Table 4. Gap of some solids
Material	Eg (eV)
LuRu2	0
Lu	0
Lu2C3	0
Lu2EuSe4	1.7
AgLu	0
LuFeO3	2.06
Lu3Al5O12	7.0
LuN	1.6
LuRuB2	0
Lu0.5Yb0.5VO4	3.66